How wide is the band gap in YVO3? It's 1.7 eV.

The band gap of YGe is 0 eV, as it is metallic.

YCo3B2 is a metallic conductor, and has no band gap.

The band gap of YPd2B2C is 0 eV, as it is metallic.

The conduction band of YRuO3 lies 0.07 eV above its valence band.

Cu3YS3 has a 1.78 eV band gap.

The band gap in MgY2S4 amounts to around 2.38 eV.

Y3Ni is a metal (Eg = 0 eV).

Y2InSbO7 is a semiconductor. Its band gap is 2.62 eV.

Y2C3 has a band gap of 0 eV. It is a metal.